formula	value (experimental) [GPa]
CuSbS2 (Pnma, along a): Axial modulus K0a for the shortening of the a axis (6.02 A) of Pnma CuSbS2 under hydrostatic pressure up to 10.7 GPa, from a second-order Birch-Murnaghan fit (volume-like convention: linear compressibility is 1/(3 K0a))	49
ZrH2 (I4/mmm, powder): Zero-pressure isothermal bulk modulus B0 = -V dP/dV of tetragonal ZrH2, 119 ± 6 GPa, from a third-order Birch-Murnaghan fit to the fall in volume under hydrostatic pressure up to 34.9 GPa, fitted together with B0' = 7.7	119
BaMg(CO3)2 (R-3c, 295 K): Linear modulus along the c axis under hydrostatic pressure, -c dP/dc (inverse linear compressibility; positive means c shrinks), of the R-3c phase at room temperature, below the transition at 2.32 GPa; uncertainty 2 GPa	76
PdO (P42/mmc): Pressure at which P42/mmc PdO undergoes a first-order transition, on compression, to a denser tetragonal phase that the authors judge likely to be tetragonally elongated rocksalt (not cubic rocksalt); approximate value	12